Experimental results

Experiment gives C4H7N8NaO3 (P-1, 298 K) a unit cell of 10.3 Å³ per atom.
Experiments find that C (P63/mmc, monolayer, graphene) has a unit cell of a = 2.46 Å.